Experimental results

| composition | unit cell, experimental |
|---|---|
| Sr2IrO4 (I41/acd, layered perovskite, K2NiF4-derived) | c = 25.83 Å |
| CaMg2As2 (P-3m1) | a = 4.34 Å, c = 7.13 Å, 23.26 Å³ per atom |